In the laboratory, Ta2H0.94 (C222, 298 K) shows a unit cell of a = 3.404 Å.
According to lab measurements, BaTi0.8Sn0.2O3 (Pm-3m, ceramic, cubic perovskite, 300 K) has a unit cell of a = 4.026 Å.
According to lab measurements, MgCd3 (P63/mmc) has a unit cell of a = 6.234 Å, c = 5.045 Å, 21.22 Å³ per atom.
In the laboratory, H2C2N (Pna21, 235 K) shows a unit cell of a = 11.66 Å, b = 9.479 Å, c = 3.784 Å, 10.45 Å³ per atom.
In the laboratory, NaMnSb (P4/nmm, powder, 24 K) shows a unit cell of c = 7.515 Å.
In the laboratory, AuSO4 (Pbca) shows a unit cell of a = 8.249 Å, b = 10.011 Å, c = 8.549 Å, 14.71 Å³ per atom.
In the laboratory, V15Ti (Im-3m) shows a unit cell of a = 3.039 Å.
In the laboratory, Y4Nb3O12 (Fd-3m, powder, 298 K) shows a unit cell of a = 10.328 Å.
According to lab measurements, NbCoSn (F-43m, ceramic, half-Heusler) has a unit cell of a = 5.95 Å.
In the laboratory, B5H7S (P21/c, 150 K) shows a unit cell of 10.33 Å³ per atom.
In the laboratory, C10H9NO2 (P-1, 100 K) shows a unit cell of 9.35 Å³ per atom.
According to lab measurements, La2Pd2O5 (P42/m) has a unit cell of a = 6.703 Å, c = 5.63 Å, 14.05 Å³ per atom.